CeAgSb2 has no band gap: it is a metal. The band gap of CeRu2Ge2 is 0 eV, as it is metallic. CePtSi3 is a metal ($E_g$ = 0 eV). Ce2PdIn8 is a metal ($E_g$ = 0 eV). CeRu3Si2 is a metal, with no band gap. What is the band gap of cerium nickel borocarbide (CeNi2B2C)? It has none, as it is a metal. What is the band gap of CeNiAsO? It has none, as it is a metal. CeMo2Si2C is a metal, with no band gap. CeRuSi has a band gap of 0 eV. It is a metal. CeFe9Si4 is a metal ($E_g$ = 0 eV).